Measured properties

| formula | elastic constant C46 [GPa], experimental |
|---|---|
| NaAl(SiO3)2 (C2/c) | 13 |